Hg3S2Cl2 is a semiconductor. Its bandgap is 2.56 eV.

For CsPbBr2.4Cl0.6, Eg = 2.41 eV.